Reported measurements

compound, source, value [A]
"GaCuS2 (I-42d): Lattice constant c at the upper end of the range reported for the chalcopyrite CuGaS2-PbGa2S4 solid solution (Pb2+ replacing Cu+, one Pb for two Cu), up from 10.470 A in pure CuGaS2. The solution extends to 7 mol% PbGa2S4 at room temperature; the source gives only the range of c, not a value for each composition", experimental, 10.49
SnP (I4mm): P-P bond length within the phosphorus pairs of the layered trigonal (P-3m1) polymorph of SnP, experimental, 2.2
BeO (P63mc): Lattice constant c under 2.2 GPa of hydrostatic pressure (down from 4.3776 Å at ambient pressure), experimental, 4.3614
"Bi2TeSe2 (R-3m, powder): lattice constant a (hexagonal axes) of the R-3m phase compressed to 6.8 GPa (4.2026 A at 0.4 GPa)", experimental, 4.0585
"CdSe (F-43m, nanostructure): (111) plane spacing of nanocrystalline cubic CdSe with a nominal 1.5% Sn (taken to replace Cd, not Se), up from 3.46 A undoped; 0.5% and 1% Sn gave 3.50 and 3.49 A, so there is no trend with amount, and the X-ray peaks are about 2 degrees wide", experimental, 3.49
"AlB2 (P6/mmm, powder, 298 K): Period c along [0001] at 298 K of the AlB2/MgB2 superlattice with one Al plane alternating with one Mg plane (n = 1, ordered MgAlB4; the doubled cell holds one AlB2 and one MgB2 layer)", experimental, 6.7241
"Bi2TeSe2 (R-3m, powder): lattice constant a (hexagonal axes) of the R-3m phase compressed to 3.4 GPa (4.2026 A at 0.4 GPa)", experimental, 4.1343
FeSe2 (Pnnm): Lattice constant c (Pnnm) under 32 GPa at room temperature (3.5859 A at ambient pressure), experimental, 3.3734
"MoP (P-6m2, powder, 295 K): Lattice constant a (absolute value) under 60.6 GPa of quasi-hydrostatic pressure (solid neon) at room temperature, still in the WC-type structure; it shrinks from 3.2203 A at 0.8 GPa in the same run", experimental, 3.0012
"SrTiO3 (Pm-3m, powder, 300 K): Mean first-shell Cu-O bond length around Cu replacing 3% of the Ti in SrTiO3, at 300 K (fitted coordination number 4.6)", experimental, 1.95
FeSe2 (Pnnm): Lattice constant b (Pnnm) under 1.7 GPa at room temperature (5.787 A at ambient pressure), experimental, 5.756
SnP (I4mm): Shortest Sn-Sn distance in the layered trigonal (P-3m1) polymorph of SnP, experimental, 3.482
"ZnPd (P4/mmm, film, (101) face): Buckling of the bare top layer of a 1:1 PdZn film about five layers thick on Pd(111): approximate height of the Zn atoms above the Pd atoms (positive means Zn outward). It vanishes or inverts when the alloy is reduced to about one layer", experimental, 0.25
"AlNi3 (Pm-3m, (111) face): Reduction of the second-to-third-layer distance at the Ni3Al(111) surface of a thick crystal, relative to the bulk spacing (positive = contraction), uncertainty 0.08 A", experimental, 0.04
"BaTiO3 (R3m, film): Out-of-plane pseudocubic lattice spacing of the BaTiO3 layers in a (001) BaTiO3/BaZrO3 superlattice of period 6.6 nm (64% BaZrO3 by thickness) at room temperature; shorter than bulk BaTiO3's a = 3.992 A because the layers are stretched in plane", experimental, 3.9
"GaSb (F-43m, film): Ga-Sb bond length with half of the Sb in GaSb replaced by As (single-phase GaAs0.5Sb0.5), contracted from 2.640 Å in pure GaSb", experimental, 2.619
"HfN (Fm-3m, film): Mean out-of-plane lattice constant, along [001], of a (001) HfN/ScN superlattice of nominally 6 nm HfN and 6 nm ScN (measured period 11.3 nm, about 25 planes of each); the source gives 4.52 A for separate HfN and ScN films too, so layering leaves it unchanged", experimental, 4.52
"BaRuO3 (P63/mmc, 6-layer polytype, powder, 300 K): Fe/Ru-O bond length (six equal bonds) in the corner-sharing octahedron (2a site, 71% Fe and 29% Ru) of 6H BaRuO3 with 35% of the Ru replaced by Fe, at 300 K", experimental, 1.984
"YGaO3 (P63cm, 100 K): Apical (Ga,Mn)-O1 bond length, averaged over Ga and Mn, with half of the Ga replaced by Mn (YGa0.5Mn0.5O3) at 100 K; the Ga-O1 bond quoted for pure YGaO3 at 293 K is 1.8403 A", experimental, 1.851
"Ag2Te (P21/c, powder): Lattice constant b of the P21/c cell under 2.2 GPa of hydrostatic compression; it shrinks with pressure", experimental, 4.4091
"Bi2TeSe2 (R-3m, powder): Lattice constant c (hexagonal axes) of rhombohedral Bi2Se2Te compressed to 1.8 GPa", experimental, 28.768
"Mo (Im-3m): Fe-Mo second-neighbour distance around substitutional Fe in ion-implanted bcc Mo (about 2.5 at.% Fe at peak, annealed at 700 C, with many neighbouring vacancies and some Fe clustering); the second-neighbour distance in pure Mo is 3.147 A", experimental, 3.1
"Ba(FeAs)2 (I4/mmm, (001) face, 17 K): Surface relaxation: spacing between the outermost Fe layer and the As layer below it on the cleaved (001) surface ended by a √2×√2 half layer of Ba, contracted from the bulk 1.34 A (error 0.04 A)", experimental, 1.22
"B13C2 (R-3m, 293 K): Hexagonal lattice constant a under hydrostatic compression of 10.0 GPa, down from 5.5962 Å at ambient pressure", experimental, 5.5321
"YBi2ClO4 (P4/mmm, powder): Bi-O bond length in Bi2Y0.8Cd0.2O4Cl, where Cd replaces 20% of the Y (not Bi); barely longer than the 2.2236 A of undoped Bi2YO4Cl", experimental, 2.2251
"AlHO2 (Pmn21, 295 K): Lattice constant along the octahedral chains (c in P21nm, a in standard Pmn21) at 3.42 GPa, down from 2.8278 A at ambient pressure", experimental, 2.8196
"Ni (Fm-3m, powder, 298 K): Cubic lattice constant of fcc Ni compressed to 368 GPa at 298 K (down from an ambient volume of 10.9376 A^3/atom; still fcc)", experimental, 2.9521
"NaMnF4 (P21/c, powder, 4 K): Lattice constant a (layer-stacking axis, P21/c) in the antiferromagnetic state at 4 K; unchanged from 5.755(2) Å in the paramagnetic state at 70 K", experimental, 5.755
"Ca2N (R-3m, powder, 295 K): In-plane lattice constant a (hexagonal axes) of layered R-3m Ca2N compressed to 0.8 GPa at room temperature", experimental, 3.6
"C22H14 (P-1, powder): Lattice constant b (longer axis in the herringbone layer) of pentacene at 0.88 GPa hydrostatic pressure, down from 7.813 A at ambient pressure", experimental, 7.558
"Ru (Fm-3m, nanostructure): Lattice constant c of Ru nanoparticles in the hcp structure instead of fcc", experimental, 4.3054
"AlB2 (P6/mmm, powder, 16 K): Spacing along [0001] between a Mg plane and the neighbouring boron plane at 16 K in the AlB2/MgB2 superlattice with one Al plane alternating with one Mg plane (n = 1, ordered MgAlB4); the boron planes lie nearer Al than Mg", experimental, 1.737